Rb
Energy gap: 0 eV

K3Rb3Zn4Sn3Se13
Energy gap: 2.6 eV

Rb2Sn4S9
Energy gap: 2.56 eV

Re3B
Energy gap: 0 eV

Mo3Re
Energy gap: 0 eV

VRe3
Energy gap: 0 eV

Hf5Re24
Energy gap: 0 eV

Re2Sc
Energy gap: 0 eV

W3Re
Energy gap: 0 eV

ErB4Rh4
Energy gap: 0 eV